Table 7. Bandgap of some solids
Material	E_g (eV)
Sr2IrO4	0.62
Sr3Ir4Sn13	0
IrP2	1.1
Ir4Sc5Si10	0
B2Ir3Th	0
La3Ir3O11	0.06
Ge5Ir3Y2	0
K2Hg6S7	1.51
K2ZnSe2	3.4
KHgAs	0.14